E_g(KHgSb) = 0.2 eV.

For K₂Ag₂Sn₂S₆, the forbidden gap is approximately 2.43 eV.

For KFe₂As₂, the forbidden gap is zero.

What is the forbidden gap of KInSn₂S₆? It is 2.17 eV.

For K₄GeP₄S₁₂, the forbidden gap is approximately 3.0 eV.

The forbidden gap in K₂Hg₃Ge₂S₈ amounts to around 2.7 eV.

For KBiSe₂ (alloy), the forbidden gap is 0.84 eV.

The valence and conduction bands of KMnCuTe₂ are separated by approximately 0.95 eV.

KF is an insulator whose forbidden gap is 10.8 eV.

K₂Cu₂Sn₂Se₆ (E_g = 1.04 eV) is a semiconductor.